[experimental] Rb2SnBr6 (Fm-3m, 298.15 K): standard entropy = 445.2 J/(mol K)
[experimental] CsClO4 (Pnma, 298.15 K): standard entropy = 175.1 J/(mol K)